| Crystal | E_g (eV) |
|---|---|
| CsHgNCl2O3 | 3.1 |
| lead chloride fluoride | 5.2 |
| Cs4PbCl6 | 4.37 |
| common salt | 8.7 |
| Cs3Sb1.86Bi0.14Cl9 | 2.88 |
| cesium hexachlorouranate(IV) (Cs2UCl6) | 3.17 |